Bandgap
- NaHfCuS3: 1.5 eV
- CrSBr: 1.5 eV
- BaHf0.176Zr0.824S3: 1.88 eV
- SnS1.6Se0.4: 1.9 eV